Experimental results

formula	unit cell (measured)
Ni0.6Pt0.4Bi (P63/mmc, kagome-NiAs, 2x2x1 superstructure)	a = 8.274 Å, c = 5.434 Å
LiCu2Sn (P63/mmc, 290 K)	a = 4.302 Å, c = 7.618 Å
ZnPSe3 (R-3, powder, 295 K)	a = 6.287 Å, c = 19.934 Å
CoH5C3ClO5 (Pbca, 296 K)	a = 7.568 Å, b = 8.879 Å, c = 19.168 Å, 10.73 Å³ per atom
V6Cu11O26 (P-1)	11.49 Å³ per atom
Mn3TeO6 (R-3, ceramic, rhombohedral, hexagonal setting)	a = 8.867 Å, c = 10.673 Å
HgH2BrN (Pmma)	c = 5.439 Å
CsGa3Se2O6F6 (P63mc, 273 K)	a = 7.188 Å, c = 11.868 Å, 14.75 Å³ per atom
Fe7Pd3 (Fm-3m)	a = 3.755 Å
NaNbO3 (Pmmn)	a = 7.857 Å, b = 7.867 Å, c = 15.728 Å, 12.15 Å³ per atom
EuSe (Fm-3m)	a = 6.19 Å
RbFeS2 (C2/c)	a = 7.223 Å, b = 11.725 Å, c = 5.43 Å
Dy2Ni7Sn3 (Cmce, 298 K)	a = 8.596 Å, b = 23.642 Å, c = 7.538 Å, 15.96 Å³ per atom
C2H (P21/c)	9.92 Å³ per atom
HoFe4P12 (Im-3, powder)	a = 7.785 Å
CaTiSiO5 (P21/c)	b = 8.71 Å